Cu₆Si₆O₂₄H₁₂ is a wide-gap material with a band gap of around 3.8 eV.

The conduction band of NaCu₂O₂ lies around 2.25 eV above its valence band.

Another example is Cu2ZnSn0.8Si0.2Se4, with a band gap of 1.3 eV.

Cu₃Au is a metal, with no band gap.

Cu₂I₂Se₆ is a semiconductor with a band gap of about 1.95 eV.

With a band gap of 1.38 eV, copper cobaltite is a semiconductor.